Experimental results

formula, source, unit cell
Ba5Co5ClO13 (P63/mmc), measured, "a = 5.669 Å, c = 24.304 Å, 14.09 Å³ per atom"
BaCuSeF (P4/nmm), measured, "a = 4.239 Å, c = 9.122 Å"
PbMnBO4 (Pnma), measured, "a = 6.706 Å, b = 5.943 Å, c = 8.642 Å"
"Ga4SnS7 (Pc, 293 K)", measured, "a = 7.269 Å, b = 6.361 Å, c = 12.408 Å"